Zinc silicon arsenide is a semiconductor whose forbidden gap is 1.7 eV. Another example is Zn0.88Mn0.12Te, with a forbidden gap of around 2.32 eV. The conduction band of Zn₂Mo₃O₈ lies 1.9 eV above its valence band. Another example is zinc selenogallate (ZnGa₂Se₄), with a forbidden gap of around 2.2 eV.